Laboratory data

PH3O4 (P21/c, 295 K) | experimental | unit cell 9.0 Å³ per atom
Mn3Pd5 (Cmmm) | experimental | unit cell a = 7.28 Å
NdMnO3 (Pnma) | experimental | unit cell a = 5.85 Å, b = 7.56 Å, c = 5.38 Å, 11.9 Å³ per atom
YCuNi4 (P6/mmm) | experimental | unit cell a = 4.9 Å, c = 3.98 Å
ZrTe2 (P-3m1) | experimental | unit cell a = 3.96 Å, c = 6.66 Å
Ti0.994Nb0.100Al0.906 (P4/mmm) | experimental | unit cell c = 4.06 Å
Sc0.516Ti0.484Al3 (Pm-3m) | experimental | unit cell a = 4.04 Å
C10H10S (P-1, 300 K) | experimental | unit cell 10.0 Å³ per atom
As2C12Se2F21 (P-1, 293 K) | experimental | unit cell 13.9 Å³ per atom
C10H8N2O (P-1, 294 K) | experimental | unit cell 10.7 Å³ per atom
MgCo6P4 (P-6m2) | experimental | unit cell a = 6.61 Å, c = 3.38 Å, 11.6 Å³ per atom
Pd17Se15 (P-43m) | experimental | unit cell a = 10.61 Å, 18.6 Å³ per atom
LaCrAsO (P4/nmm, powder, 300 K) | experimental | unit cell a = 4.04 Å
K2SO4 (Pnma, 15 K) | experimental | unit cell a = 7.42 Å, b = 5.72 Å, c = 10 Å, 15.2 Å³ per atom
YbBr2 (Pnnm) | experimental | unit cell a = 6.63 Å, b = 6.93 Å, c = 4.37 Å, 33.5 Å³ per atom
BaV4O9 (P2/c, 150 K) | experimental | unit cell 11.7 Å³ per atom
CsNbP2O8 (C2/m) | experimental | unit cell 16.7 Å³ per atom
CaCu2S2 (P-3m1, film) | experimental | unit cell a = 3.95 Å, c = 6.52 Å
Sr(NiGe)2 (I4/mmm, powder) | experimental | unit cell a = 4.18 Å, c = 10.25 Å
Cu2Sb (P4/nmm, powder, 295 K) | experimental | unit cell a = 4 Å, c = 6.1 Å
Mg2SiO4 (Pnma) | experimental | unit cell a = 10.21 Å, b = 5.98 Å, c = 4.75 Å, 10.4 Å³ per atom
ZnH14C6O9 (P21/c, 298 K) | experimental | unit cell 8.3 Å³ per atom
PbWO4 (I41/a, scheelite) | experimental | unit cell a = 5.46 Å, c = 12.04 Å
Na9ScMo6O24 (R-3, 295 K) | experimental | unit cell a = 15.01 Å, c = 19.19 Å, 15.6 Å³ per atom